lithium triniobate (LiNb₃O₈)
Energy gap: 3.71 eV

LiLaMgWO₆
Energy gap: 3.7 eV